Band gap
- Li2Cd3(SeO3)4: 4.88 eV
- BaTa2V2O11: 2.36 eV
- Gd2Ti2O7: 3.5 eV
- BiCuTeO: 0.4 eV
- CaLa4Ti4O15: 3.79 eV
- KCdCO3F: 5.11 eV
- Bi2Pd(SeO3)4: 2.06 eV
- CdGa2O4: 3.5 eV
- NiCr2O4: 1.8 eV
- SrY2O4: 6.1 eV